Table 2. Band-gap energy of some solids
Material	Eg (eV)
BaZn(SeO3)2	3.8
BaNb2O6	3.77
BaMnSnS4	1.9
Ba2B5O9Cl	6.56
BaAu2S2	2.49
Cu2BaSnS4	1.95
Ba	0
Ba0.4Sr0.6Nb2O6	3.35
Ba2AlSbS5	2.57
BaTi2O5	3.4